The bandgap in Pb₂Nb₂Se₄O₁₅ amounts to around 3.15 eV.

The bandgap of Sb₄Br₂O₅ is about 3.4 eV.